The band gap of Nb₃Al₂N is 0 eV, as it is metallic. YN has a wider band gap (1.5 eV) than Cu(NCS)₂ (1.3 eV). It takes around 5.88 eV to lift an electron across the band gap of SrSi₂O₂N₂. The band gap in MnGeN₂ amounts to approximately 2.5 eV. Another example is Zr2.86N3.52O0.48, with a band gap of 1.75 eV. Sr(ZnN)₂ is a semiconductor. Its band gap is about 1.6 eV. BeGeN₂ has a 4.9 eV band gap. C₁₆H₂₂Cl₆F₂N₂Sn has a band gap of 4.24 eV. CuH₃C₄IN ($E_g$ = 2.28 eV) is a semiconductor.